For K₁₀Zn₄Ge₄S₁₇, the band gap is 3.34 eV. Pb₅Sb₈S₁₇ exhibits a band gap of about 1.5 eV. Cu2CdGeS2.4Se1.6 is known to have a band gap of 1.75 eV. What is the band gap of SmSF? It is 2.53 eV. Ti₂SC has no band gap: it is a metal. MnSb₂S₄'s band gap is 1.0 eV. Consider Tl₃AsS₄, which has a band gap of around 1.8 eV. Tl₂Au₄S₃ is known to have a band gap of 1.63 eV. Consider PdSSe, which has a band gap of around 0.65 eV. CuBiS₂ possesses a band gap of 1.65 eV.